Eg(strontium iron niobate) = 2.06 eV. The conduction band of BaZr0.84Fe0.16O3 lies approximately 3.0 eV above its valence band. The valence and conduction bands of FeAsSe are separated by 0.6 eV. Eg(iron sesquioxide (Fe₂O₃)) = 2.2 eV. What is the band gap of LaFe₄Sb₁₂? It has none, as it is a metal. Tm(FeGe)₂ has no band gap: it is a metal.